Some typical values of the band gap are 0.97 eV for SnSe0.67S0.3I0.03, 3.1 eV for Ba1.764H2.529I, 4.82 eV for lanthanum oxide iodide, 2.3 eV for C₂₂H₁₈NPCuI, 5.58 eV for BaBrI, 3.32 eV for Cs2SnI0.43Cl5.57, 1.31 eV for Cs₂Au₂I₆, 0.14 eV for bismuth(I) iodide (BiI), 2.7 eV for mercury(II) bromide iodide (HgIBr) and 3.12 eV for AgIn(WO₄)₂.